Laboratory data

Measurements on FePd3 (Pm-3m, L12 ordered (Cu3Au type), 80 K) yield an elastic constant C11 of 206 GPa.
Measurements on Fe0.61Ni0.39 (Fm-3m) yield an elastic constant C11 of 157 GPa.
Measurements on Ru (P63/mmc) yield an elastic constant C11 of 576.3 GPa.
By experiment, one obtains for Ca (Fm-3m) an elastic constant C11 of 27.8 GPa.
By experiment, one obtains for PbMg0.333Nb0.667O3 (Pm-3m, cubic perovskite, 300 K) an elastic constant C11 of 156 GPa.
By experiment, one obtains for FeNi (Fm-3m) an elastic constant C11 of 205.3 GPa.
By experiment, one obtains for CoSi (P213, 6.5 K) an elastic constant C11 of 354.3 GPa.
Measurements on C (Fd-3m, diamond) yield an elastic constant C11 of 1075 GPa.
By experiment, one obtains for GaNi3 (Pm-3m) an elastic constant C11 of 191.1 GPa.
Measurements on PbMg0.333Nb0.667O3 (Pm-3m, cubic perovskite, 300 K) yield an elastic constant C11 of 139 GPa.
By experiment, one obtains for TiB1.97 (P6/mmm) an elastic constant C11 of 654.4 GPa.
By experiment, one obtains for EuTiO3 (Pm-3m, cubic perovskite, 288 K) an elastic constant C11 of 307.2 GPa.
Measurements on VSi2 (P6222) yield an elastic constant C11 of 357.8 GPa.
Measurements on Te (P3221) yield an elastic constant C11 of 33 GPa.
By experiment, one obtains for AlSb (F-43m) an elastic constant C11 of 87.7 GPa.
By experiment, one obtains for CdTe (F-43m, 300 K) an elastic constant C11 of 53.8 GPa.
By experiment, one obtains for ZnS (P63mc) an elastic constant C11 of 131.2 GPa.
Measurements on PbMoO4 (I41/a) yield an elastic constant C11 of 109 GPa.
Measurements on LiCl (Fm-3m, at room temperature, on a single crystal) yield an elastic constant C11 of 49.3 GPa.
Measurements on BaBrF (P4/nmm) yield an elastic constant C11 of 71.3 GPa.
Measurements on Ca0.96Na0.04Al1.96Si2.04O8 (P-1) yield an elastic constant C11 of 132.2 GPa.
By experiment, one obtains for YZn (Pm-3m) an elastic constant C11 of 99.7 GPa.
By experiment, one obtains for B5.6C (R-3m) an elastic constant C11 of 542.8 GPa.
By experiment, one obtains for CH4N2O (P-421m, 293 K) an elastic constant C11 of 11.7 GPa.